LiNbO3 is a wide-gap material. Its band gap is about 4.0 eV. Zr0.25Nb0.75 is a metallic conductor, and has no band gap. Nb2Pt has a band gap of 0 eV. It is a metal. NbSe2 is a metal (E_g = 0 eV). The band gap of Nb6C5 is 0 eV, as it is metallic. LiNb0.3Ta0.7O3 is known to have a band gap of 4.09 eV.